Some typical values of the energy gap are 4.0 eV for BaMg3SiN4, 1.68 eV for Ag2In2SiSe6, 0 eV for PrSi2, 0 eV for LaSi, 0 eV for TaGe0.5Si1.5 and 9.6 eV for K2SiF6.